NaYbS2 is a semiconductor. Its bandgap is about 2.7 eV. Eg(Na3VS4) = 2.1 eV. NaAsSe2 is known to have a bandgap of 1.87 eV. Na2SnO3 is known to have a bandgap of 4.2 eV. NaI possesses a bandgap of about 5.9 eV. Bi0.5Na0.5TiO3 has a 3.3 eV bandgap. Na2Ba6Si46 has no bandgap: it is a metal. Na8Pb2(Ge2S6)2 possesses a bandgap of 2.43 eV. NaLiZnS2 possesses a bandgap of 3.41 eV. NaAg2 is a metal, with no bandgap.